BaAlBO₃F₂ is an insulator with a gap of about 7.52 eV. What is the gap of Pd₂HfAl? It has none, as it is a metal.